## Fe0.44Co0.56Ga3 (P42/mnm)
Experimental results
unit cell: a = 6.255 Å, c = 6.489 Å

## NdCoSi (P4/nmm, powder)
Experimental results
unit cell: a = 4.026 Å, c = 6.935 Å

## K2Na3P3O10 (C2/c, 296 K)
Experimental results
unit cell: 14.35 Å³ per atom

## NbBiO4 (P-1, powder)
Experimental results
unit cell: a = 7.61 Å, b = 5.536 Å, c = 7.919 Å

## Ba3MoO5Cl2 (Cmcm, powder)
Experimental results
unit cell: a = 5.766 Å, b = 13.919 Å, c = 11.4 Å

## Mn3Ni20P6 (Fm-3m, powder, 295 K)
Experimental results
unit cell: a = 11.082 Å

## C8H6N2O5W (P-1, 153 K)
Experimental results
unit cell: 12.31 Å³ per atom

## HI3O8 (P21/c, 299 K)
Experimental results
unit cell: 13.78 Å³ per atom